Eg(Ga0.995B0.005Se) = 1.96 eV. How wide is the band gap in BAs? It's 1.82 eV. GdRh3B is a metal (Eg = 0 eV). B2O3 is an insulator with a band gap of approximately 9.0 eV.